CdAl2S4 has a bandgap of 4.2 eV. ZrAl is metallic, so its bandgap is 0 eV. What is the bandgap of AgAlSe2? It is about 2.55 eV. MoAl2 is metallic, so its bandgap is 0 eV. With a bandgap of 2.5 eV, Al4SiC4 is a semiconductor. Al0.8Ga0.2Sb is known to have a bandgap of 1.49 eV.